Laboratory data

Measurements on Mn3N2 (I4/mmm, powder, 295 K) yield a unit cell of c = 12.13 Å.

Measurements on La0.79Y0.21H2 (Fm-3m) yield a unit cell of a = 5.61 Å.